Laboratory data

| compound | value [kJ/mol], experimental |
|---|---|
| AlNi3 (Pm-3m, polycrystal, 1575 K): Partial molar enthalpy of mixing of Al in Ni3Al with 2.0 at.% Pt replacing Ni (Ni-24.3Al-2.0Pt), at 1575 K, per mole of Al relative to pure liquid Al; negative is exothermic | -200.5 |